The band gap of palladium monosulfide is 1.6 eV.

How wide is the band gap in PdSSe? It's around 0.65 eV.

CePdIn is metallic, so its band gap is 0 eV.

Yttrium palladium bismuthide is a narrow-gap material whose band gap is around 0.1 eV.